In the laboratory, Ti0.95Sb0.05O2 (P42/mnm, diffuse reflectance) shows a band gap of 3.1 eV.
According to lab measurements, Zn0.12Mn0.88Ga2Se4 (I-4, temperature-dependent optical absorption, 0 K) has a band gap of 2.65 eV.
In the laboratory, InGa(CuTe2)2 (I-42d, optical absorption) shows a band gap of 1.27 eV.
According to lab measurements, SnSe (Pnma, few layer, 6 layers, alpha phase, scanning tunneling spectroscopy, 4.2 K) has a band gap of 1.4 eV.
According to lab measurements, BiOI (P4/nmm, powder, tetragonal BiOI, UV-Vis diffuse reflectance) has a band gap of 1.93 eV.
According to lab measurements, Mn0.55Zn0.45GeN2 (Pna21, diffuse reflectance) has a band gap of 2.6 eV.
In the laboratory, AgInTe2 (I-42d) shows a band gap of 1.04 eV.
According to lab measurements, NaIn5S8 (Fd-3m, optical gap) has a band gap of 2.4 eV.